Some typical values of the band gap are 0.31 eV for MnSb2Se4, 2.13 eV for Sc2Se3, 2.3 eV for ZnSe0.5Te0.5, 1.41 eV for SnS0.34Se1.66, 0 eV for YbMo6Se8, 0 eV for PrMo6Se8, 1.01 eV for Cu1.95Zn1.1Sn0.96Se4, 1.45 eV for Ba2As2Se5, 4.77 eV for CsH3(SeO3)2 and 2.4 eV for CsCdCeSe3.